For CuB₂O₄, the energy gap is about 4.0 eV. Ba₂TeO has an energy gap of 2.93 eV. LiNb₃O₈ ($E_g$ = 3.71 eV) is a wide-gap material. The energy gap in AgGaO₂ (β) amounts to about 2.18 eV.